The band gap of barium sulfide is 3.8 eV. The accepted value for the band gap of BaCu3GaS4 is 2.2 eV.